Values from experiment

formula & method & electronic permittivity \\
\hline
SiO2 (P3121, alpha-quartz, along c) & experiment & 2.334 \\
NaV2O5 (Pmmn, along b, 300 K) & experiment & 7.7 \\